Some typical values of the band gap are 3.27 eV for CdHgC₄(SN)₄, 0 eV for YPd₂B₂C, 4.32 eV for ZnCN₂ and 2.91 eV for C₂₀H₆F₁₂N₂S₂.